Table 2. Band gap of some solids
Material	$E_g$ (eV)
Yb(MnSb)2	0.4
KYbSiS4	2.34
YbMnO3	1.35
Yb2S3	2.38
Yb3In3Ge2Au	0
YbAgCu4	0